Experimental results

Fe3C (Pnma, powder, orthorhombic cementite, 300 K): magnetic to nonmagnetic state, no major structural change by measurement -> value 25 GPa
Cd3As2 (I41/acd, tetragonal to monoclinic, 300 K): tetragonal I4_1/acd to monoclinic P2_1/c, from anomalies in optical spectra by measurement -> value 4 GPa
Y2O3 (Ia-3, nanostructure, C-type cubic to B-type monoclinic, 300 K): C-type to B-type on upstroke, onset by measurement -> value 14.4 GPa
NiSO4(H2O) (C2/c, monoclinic kieserite type (alpha)): monoclinic C2/c alpha to triclinic beta, second order by measurement -> value 2.47 GPa
LaAlO3 (Pm-3m): Hydrostatic pressure above which LaAlO3 is cubic: on compression the octahedral tilts of the rhombohedral phase vanish in a second-order transition, and the crystal stays cubic up to 63 GPa by measurement -> value 14.8 GPa
BaZrO3 (Pm-3m): Pressure of the transition from cubic to tetragonal I4/mcm BaZrO3 (antiphase octahedral tilts) on compression, with no further transition found up to 45 GPa by measurement -> value 10 GPa
CuWO4 (P-1, 295 K): Pressure at which triclinic (P-1) CuWO4 transforms on compression to the monoclinic wolframite-type (P2/c) phase at room temperature by measurement -> value 10 GPa
LaC2 (I4/mmm, powder, 295 K): Zero-pressure bulk modulus B0 of tetragonal LaC2 from a Birch equation-of-state fit to cell volume against pressure up to 13 GPa at room temperature (fitted together with B' = 4.6 and V0 = 102.3 A^3 per conventional cell; uncertainty 9 GPa) by measurement -> value 76.3 GPa
SrFeO2 (P4/mmm, powder, infinite-layer tetragonal, 300 K): AFM to FM transition at 300 K by measurement -> value 35 GPa
Rb (Im-3m, powder, bcc to fcc, 300 K): bcc (Rb-I) to fcc (Rb-II) by measurement -> value 7.6 GPa
Si (Ia-3, powder): Bulk modulus of silicon in the rhombohedral R8 phase (Si-XII, R-3): 96(5) GPa, lower than the 120(10) GPa listed from the same work for the cubic BC8 phase (Si-III, Ia-3). The value is the R8 modulus itself, not a difference; B0' = 4 for both by measurement -> value 96 GPa
InTe (Fm-3m): Approximate pressure of the first-order transition of rock-salt (B1) InTe to the CsCl-type (B2) structure on compression by measurement -> value 15 GPa